Band gap
- LaS0.254Se0.746F: 2.28 eV
- CsCdSmSe3: 2.47 eV
- SnS1.74Se0.26: 1.92 eV
- Nb3Se5Cl7: 1.49 eV
- NaK3Sn3Se8: 2.2 eV
- Ba3In2O5Cu2S1.5Se0.5: 1.65 eV
- FeSe2: 0.9 eV
- Rb2Ag2GeSe4: 1.83 eV
- Cd4SiSe6: 1.95 eV
- Pr4Se3O4: 1.87 eV